In₃Sn
Band gap: 0 eV

SbSn
Band gap: 0 eV

HgEuSnS₄
Band gap: 2.14 eV

CeRhSn₂
Band gap: 0 eV